Take the band gap of samarium orthoferrite to be about 2.06 eV.

It takes 4.1 eV to lift an electron across the band gap of lithium tungstate.

Neodymium orthoferrite (NdFeO₃) has a band gap of around 2.06 eV.

PtCoO₂ is a metal, with no band gap.

Ce₄Se₃O₄ exhibits a band gap of 1.69 eV.

Ba₂Mn₂Sb₂O is characterized by a band gap of 0.59 eV.